| Crystal | Bandgap (eV) |
|---|---|
| Cu6Ge6O18 | 3.47 |
| CuGe2P3 | 0.9 |
| copper manganese tin sulfide (Cu2MnSnS4) | 1.59 |
| CuZn | 0 |
| CuBiSeCl2 | 1.33 |
| YbCuGe | 0 |